Going from SnS0.1Se0.9 to CdSnSBr2, the bandgap rises from 0.86 eV to 2.72 eV.